Task: give the experimental result for Ce2Ni2Sn (Immm, powder, orthorhombic W2CoB2-type, 300 K).
Answer: unit cell a = 4.38 Å, b = 5.73 Å, c = 8.57 Å

Task: give the experimental result for Mg4CuO5 (Fm-3m).
Answer: unit cell a = 4.22 Å